The conduction band of MoO3 lies approximately 3.0 eV above its valence band.

KLaTiO4 has a wider forbidden gap (4.09 eV) than BaNb2O6 (3.77 eV).

For BiCuTeO, $E_g$ = 0.4 eV.